Measured properties

Measurements on SrCO3 (Pnma, give or take 5, relative to aqueous SrCl₂, by strontium-87 NMR, on a powder, for Sr) yield an NMR chemical shift of 1 ppm.
By experiment, one obtains for Li3P (P63/mmc, relative to 85% H₃PO₄, at room temperature, by magic-angle-spinning NMR, on a powder, for P) an NMR chemical shift of -275 ppm.
Measurements on CaCO3 (Pnma, relative to aqueous CaCl₂, by solid-state NMR, on powdered pearl and coral, for Ca) yield an NMR chemical shift of -27 ppm.
Measurements on BiVO4 (C2/c, relative to liquid VOCl₃, by magic-angle-spinning NMR, on a polycrystal, for V) yield an NMR chemical shift of -420.7 ppm.
By experiment, one obtains for MgF2 (P42/mnm, relative to CFCl₃, by magic-angle-spinning NMR, for F) an NMR chemical shift of -197.3 ppm.
Measurements on LiF (Fm-3m, relative to CFCl₃, by magic-angle-spinning NMR, for F) yield an NMR chemical shift of -204.3 ppm.